The band gap is 0 eV for AlAu4, 0 eV for Ti3Au, 0 eV for PrAu2Si2, 0 eV for LaIn4Au2, 0 eV for V3Au and 0 eV for Au5Sn.